Na2ZnGe2S6 is a wide-gap material whose band gap is around 3.25 eV.

The band gap in Si0.068Ge0.916Sn0.016 amounts to 0.71 eV.

The band gap in GeTe amounts to approximately 0.7 eV.

What is the band gap of Li4MgGe2S7? It is around 4.12 eV.